The conduction band of platinum diantimonide (PtSb2) lies approximately 0.1 eV above its valence band.

The accepted value for the band gap of cesium hexabromoplatinate (Cs2PtBr6) is 1.88 eV.

What is the band gap of PtSb? It has none, as it is a metal.

Another example is platinous sulfide, with a band gap of 0.64 eV.

Platinum digermanide (PtGe2) has no band gap: it is a metal.

The band gap of UPtGa is 0 eV, as it is metallic.

NdPt3Si has a band gap of 0 eV. It is a metal.

How wide is the band gap in dipotassium hexaiodoplatinate? It's about 1.36 eV.

CePt3Si is a metal, with no band gap.

The band gap of LaPt3Si is 0 eV, as it is metallic.